The accepted value for the energy gap of Ga4SnS7 is around 3.1 eV.

What is the energy gap of CeSn3? It has none, as it is a metal.

CsSnCl2.7Br0.3 is a semiconductor whose energy gap is approximately 2.71 eV.

What is the energy gap of SnSe0.87S0.1I0.03? It is about 0.93 eV.

$E_g$(ZnCu1.6Ag0.4SnSe4) = 0.95 eV.

SnSe0.8Te0.2 is a semiconductor. Its energy gap is approximately 0.6 eV.